CsCdAuS2
Band gap: 3.06 eV

Cs3Bi1.34Sb0.66Br9
Band gap: 2.49 eV